Band gap
- Na2SnO3: 4.2 eV
- Na2La2Ti3O10: 3.5 eV
- NaEr(MoO4)2: 3.69 eV
- NaF: 11.5 eV